Table 1. Band gap of some solids
Material	E_g (eV)
NbS₂	0
DyNbO₄	4.93